Energy gap
- Cs4PbI6: 3.38 eV
- CsIO3: 4.2 eV